compound & method & magnetic order \\
\hline
Fe3Sn2 (R-3m, rhombohedral layered kagome bilayer structure, 20 K) & experiment & ferromagnetic \\
YbCl3 (C2/m, monoclinic layered honeycomb) & experiment & antiferromagnetic \\